Reported measurements

| formula | unit cell, experimental |
|---|---|
| NaNO2 (Imm2) | a = 3.665 Å, b = 5.358 Å, c = 5.67 Å, 13.92 Å³ per atom |